The accepted value for the bandgap of SrCdGeSe4 is 1.9 eV.

The bandgap of CuGe2Hf is 0 eV, as it is metallic.